Bi₄MoWO₁₂'s bandgap is around 2.59 eV. The bandgap of TlMo₆S₈ is 0 eV, as it is metallic.